{"formula": "YMnO3 (P63cm, powder, hexagonal, for Mn, 6 K)", "source": "lab-measured", "ordered moment [μB]": 3.24}
{"formula": "NpB2C (R-3m, for Np, 4 K)", "source": "lab-measured", "ordered moment [μB]": 0.3}
{"formula": "Tm2Ni1.78In (P4/mbm, for Tm, 1.6 K)", "source": "lab-measured", "ordered moment [μB]": 6.09}
{"formula": "FePSe3 (R-3, powder, for Fe, 1.5 K)", "source": "lab-measured", "ordered moment [μB]": 4.2}
{"formula": "Ru2CrGe (Fm-3m, powder, for Cr, 5 K)", "source": "lab-measured", "ordered moment [μB]": 1.45}
{"formula": "RbVCl3 (P63/mmc, extrapolated to 0 K, by neutron scattering, for V)", "source": "lab-measured", "ordered moment [μB]": 2.31}
{"formula": "RbNiCl3 (P63/mmc, for Ni)", "source": "lab-measured", "ordered moment [μB]": 1.2}
{"formula": "HoCoO3 (Pnma, powder, for Ho, 1.5 K)", "source": "lab-measured", "ordered moment [μB]": 6.48}
{"formula": "Sr3Ir2O7 (Ccce, tetragonal Ruddlesden-Popper n=2, for Ir)", "source": "lab-measured", "ordered moment [μB]": 0.52}
{"formula": "CeIn3 (Pm-3m, cubic AuCu3 type, for Ce)", "source": "lab-measured", "ordered moment [μB]": 0.5}
{"formula": "MnGeO3 (R-3, powder, for Mn, 4.2 K)", "source": "lab-measured", "ordered moment [μB]": 4.6}
{"formula": "UGa2 (P6/mmm, for U)", "source": "lab-measured", "ordered moment [μB]": 3}
{"formula": "Li2MnO3 (C2/m, roughly, at 10 K, by neutron diffraction, on a single crystal, for Mn)", "source": "lab-measured", "ordered moment [μB]": 2.29}
{"formula": "Er2CoGa8 (P4/mmm, tetragonal Ho2CoGa8-type, for Er)", "source": "lab-measured", "ordered moment [μB]": 4.6}
{"formula": "MnGeCoNi (Fm-3m, for Mn, 6 K)", "source": "lab-measured", "ordered moment [μB]": 2.95}
{"formula": "ErSn1.08Ge0.92 (Cmcm, for Er, 1.5 K)", "source": "lab-measured", "ordered moment [μB]": 7.76}
{"formula": "Ce2RhSi3 (P63/mmc, powder, AlB2-derived hexagonal, for Ce, 1.3 K)", "source": "lab-measured", "ordered moment [μB]": 1.3}
{"formula": "Tb11Ni4In9 (Cmmm, powder, for Tb, 2 K)", "source": "lab-measured", "ordered moment [μB]": 8.9}
{"formula": "DyMn6Sn6 (P6/mmm, for Dy)", "source": "lab-measured", "ordered moment [μB]": 9.97}
{"formula": "Ba2LuRuO6 (Fm-3m, powder, for Ru, 5 K)", "source": "lab-measured", "ordered moment [μB]": 2.43}
{"formula": "Co2Ti0.6V0.4Al (Fm-3m, for Co)", "source": "lab-measured", "ordered moment [μB]": 0.5}
{"formula": "Ba2YRuO6 (Fm-3m, powder, for Ru, 1.8 K)", "source": "lab-measured", "ordered moment [μB]": 2.05}
{"formula": "RbCoCl3 (P63/mmc, give or take 0.14, the moment's component along c, at 1.5 K, by neutron diffraction, on a powder, for Co)", "source": "lab-measured", "ordered moment [μB]": 3.19}
{"formula": "CeP (Fm-3m, for Ce)", "source": "lab-measured", "ordered moment [μB]": 0.81}
{"formula": "LiCrTe2 (P-3m1, for Cr, 1.8 K)", "source": "lab-measured", "ordered moment [μB]": 3.09}
{"formula": "Gd2InCu2 (P4/mbm, for Gd, 2 K)", "source": "lab-measured", "ordered moment [μB]": 7}